For Y2Cl3, E_g = 1.14 eV. With a band gap of about 1.52 eV, CuHgSCl is a semiconductor.